For Ar, the band gap is 14.2 eV. What is the band gap of Am? It has none, as it is a metal. Take the band gap of Al0.44In0.56P to be approximately 2.33 eV. (Al0.17Ga0.83)2O3 is a wide-gap material with a band gap of around 4.98 eV. Li3AlN2 is known to have a band gap of about 4.4 eV. For CuAlBr3Cl, $E_g$ = 4.39 eV. The valence and conduction bands of AgAlSnSe4 are separated by 1.85 eV. With a band gap of 1.6 eV, AlSb is a semiconductor. YbAlO3 is a wide-gap material. Its band gap is 5.0 eV. YbAl3 is a metal, with no band gap.